Measured properties

formula & method & value [eV per % of cell volume] \\
\hline
SrSnO3 (Pnma, film, 11 nm): Slope of the direct optical gap of SrSnO3 with cell volume change under biaxial (not uniaxial) epitaxial strain, from two films at -2.9% and +1.7% volume; expansion is positive, so tension narrows the gap & experiment & -0.13 \\